Values from experiment

composition	value (measured) [kX]
Al (Fm-3m, powder): Cubic lattice constant at 25 degC of Al with 0.88 at.% Ge in solid solution, up from 4.0413 kX in pure Al (1 kX = 1.00202 angstrom)	4.0426
Al (Fm-3m, powder): Cubic lattice constant at 25 degC of Al with 0.37 at.% Ge in solid solution, up from 4.0413 kX in pure Al (1 kX = 1.00202 angstrom)	4.0418